The forbidden gap is 1.27 eV for Cu2ZnSnS1.84Se2.16 and 2.34 eV for Ce2SiS5.